VNi2Al is a metal ($E_g$ = 0 eV).

Take the band gap of ScV0.6P0.4O4 to be about 3.2 eV.

Vanadium tetrasulphide (VS4) ($E_g$ = 1.0 eV) is a semiconductor.

Take the band gap of potassium trivanadate (KV3O8) to be 1.91 eV.

Cd2BiVO6 has a band gap of 2.78 eV.

With a band gap of around 0.6 eV, divanadium trioxide is a semiconductor.

For vanadium triiodide (VI3), $E_g$ = 0.7 eV.

Hexavanadium tridecaoxide is a narrow-gap material with a band gap of about 0.12 eV.

V11Ge8 is a metal ($E_g$ = 0 eV).

The conduction band of lutetium orthovanadate (LuVO4) lies about 3.8 eV above its valence band.